## Ag3AsS3 (C2/c)
Measured results
unit cell: a = 12.02 Å, b = 6.26 Å, c = 17.08 Å

## Si2W (I4/mmm)
Measured results
unit cell: a = 3.21 Å, c = 7.83 Å, 13.5 Å³ per atom

## Sc2Co3Si (P63/mmc)
Measured results
unit cell: a = 4.95 Å, c = 7.91 Å, 14.0 Å³ per atom

## LaPdIn4 (Cmcm)
Measured results
unit cell: a = 4.55 Å, b = 16.92 Å, c = 7.31 Å

## GeTe0.95Se0.05 (R3m)
Measured results
unit cell: a = 4.14 Å, c = 10.61 Å

## PrSi2 (I41/amd)
Measured results
unit cell: a = 4.15 Å, c = 13.67 Å

## H5C6NO2 (P-1, 293 K)
Measured results
unit cell: 9.8 Å³ per atom

## Pb0.99Mn0.01S (Fm-3m, film)
Measured results
unit cell: a = 5.96 Å

## LaP (Fm-3m)
Measured results
unit cell: a = 6.03 Å, 27.3 Å³ per atom

## C4H10N3O2S (P-1, 298 K)
Measured results
unit cell: 9.4 Å³ per atom

## Co2Ti0.4V0.6Sn (Fm-3m)
Measured results
unit cell: a = 6.03 Å

## KCrSe2 (R-3m, powder, 295 K)
Measured results
unit cell: a = 3.81 Å, c = 22.22 Å